Cs2HgSe2(H2O)2
Band gap: 2.4 eV

C14H14N2O2
Band gap: 2.5 eV

C16H24Cl4CuN2
Band gap: 2.53 eV

NiOOH
Band gap: 1.75 eV

C28H20F4N6
Band gap: 0.81 eV

U3F12(H2O)
Band gap: 3.8 eV

Mn2As4H32S16N8
Band gap: 2.31 eV

C24H56BiI9N4
Band gap: 1.58 eV

C3H7NO2S
Band gap: 4.68 eV

H2O
Band gap: 7.4 eV